Measured properties

Q: What unit cell has been measured for Zn0.9332Cd0.0668S (P63mc)?
A: a = 3.84 Å.

Task: give the experimental result for MgTa2O6 (P42/mnm, powder, 300 K).
Answer: unit cell a = 4.71 Å, c = 9.2 Å

Q: What unit cell has been measured for LiFeAs (P4/nmm, powder, tetragonal)?
A: a = 3.78 Å, c = 6.35 Å.

Q: What unit cell has been measured for LiLa2ReO6 (P21/c, powder, 295 K)?
A: a = 5.58 Å, b = 5.68 Å.

Task: give the experimental result for BaFeNiAs2 (I4/mmm).
Answer: unit cell a = 4 Å, c = 12.68 Å

Task: give the experimental result for CrBiO3 (C2/c, 50 K).
Answer: unit cell 11.8 Å³ per atom

Q: What unit cell has been measured for Hg2TeO5 (Pna21)?
A: a = 7.35 Å, b = 5.86 Å, c = 9.97 Å, 13.4 Å³ per atom.

Q: What unit cell has been measured for Zn0.2Cd0.8Te (F-43m)?
A: a = 6.41 Å.

Task: give the experimental result for Ag (Fm-3m).
Answer: unit cell a = 4.09 Å, 17.1 Å³ per atom

Task: give the experimental result for U2Pd2Sn (P4/mbm).
Answer: unit cell c = 3.79 Å

Q: What unit cell has been measured for Cs2TaAgS4 (Fddd)?
A: a = 5.98 Å, b = 14.1 Å, c = 24.61 Å, 32.4 Å³ per atom.

Task: give the experimental result for TbC3O5N9H2 (Fmm2, 296 K).
Answer: unit cell a = 6.69 Å, b = 11.29 Å, c = 14.24 Å, 13.4 Å³ per atom